The band gap of LaNi12B6 is 0 eV, as it is metallic.

The band gap of Ge5La is 0 eV, as it is metallic.

The band gap of La3Pd5Si is 0 eV, as it is metallic.

For La3Ni2B2N3, the band gap is zero.

La6Ni6P17 is a metal, with no band gap.

What is the band gap of LaCo2P2? It has none, as it is a metal.